Table 7. Band gap of some solids
Material	Eg (eV)
Sr₂Sb₂O₇	4.0
Pb₁₀Ag₃Sb₁₁S₂₈	1.39